Table 2. Forbidden gap of some solids
Material	E_g (eV)
NaSb3F10	5.0
NiF2	9.0
MgF2	12.2
YOF	7.2
CsBe2BO3F2	8.23
AlF3	11.0